- MnTlF3 (Pm-3m, 4.2 K): Magnetostriction constant λ100 = -4b1/[3(c11-c12)] of antiferromagnetic TlMnF3 at 4.2 K, from the shift of the antiferromagnetic resonance field with axial stress (b1 is the magnetoelastic constant that couples axial strain to the magnetic anisotropy). Negative means that the crystal shortens along the cube axis on which the spins lie, so compression along [001] favours spins along [001] and tension favours spins perpendicular to it: value (experimental) -3.2 1e-6 (dimensionless strain)